For Y6Ge2.5S14, E_g = 1.71 eV. Li₄MgGe₂S₇ is known to have a band gap of around 4.12 eV. Ca₃Al₂Ge₃O₁₂ is characterized by a band gap of around 6.0 eV. The band gap of Si0.096Ge0.882Sn0.022 is 0.74 eV. The band gap of GeHfIr is 0 eV, as it is metallic. Consider Ag₂GeO₃, which has a band gap of 1.8 eV. For Cu₆Ge₆O₂₄H₁₂, E_g = 3.76 eV. For Cu2.09Zn1.06Ge0.95Se4, E_g = 1.31 eV. GeS0.79Se0.21 exhibits a band gap of around 1.49 eV. The band gap of V₁₁Ge₈ is 0 eV, as it is metallic.